NaNO2 has a wider band gap (3.14 eV) than Na8Sn2(Ge2S6)2 (2.06 eV). What is the band gap of NaYbS2? It is around 2.7 eV. Na4MgSi2Se6 has a band gap of around 2.85 eV.